The accepted value for the band gap of AgAlGeSe4 is 2.02 eV. The accepted value for the band gap of Cu0.55Ag0.4InTe2 is 0.89 eV. $E_g$(Ag5SbS4) = 1.6 eV. Another example is La5Ti2AgS5O7, with a band gap of approximately 2.2 eV. The band gap of AgFeSe2 (0.23 eV) is narrower than that of AgPbSbS3 (1.5 eV). Rb2AgPS4 has a 2.6 eV band gap. CdAg is a metal, with no band gap. AgScO2 is characterized by a band gap of approximately 3.8 eV. Ag8GeTe6 is a narrow-gap material whose band gap is 0.43 eV.